The accepted value for the band gap of K10Zn4Ge4S17 is around 3.34 eV.

What is the band gap of Cs2InP2S7? It is 3.24 eV.

The accepted value for the band gap of Li4GeS4 is 4.13 eV.

Consider Pb4(BO3)2SO4, which has a band gap of 3.65 eV.

MgDy2S4 has a 2.38 eV band gap.

CsBiGeS4 is a semiconductor with a band gap of approximately 2.28 eV.

The conduction band of SnSe0.67S0.3I0.03 lies around 0.97 eV above its valence band.

The valence and conduction bands of PbS are separated by approximately 0.41 eV.

With a band gap of 1.41 eV, SnS0.34Se1.66 is a semiconductor.

The conduction band of CeRu4As12 lies about 0.1 eV above its valence band.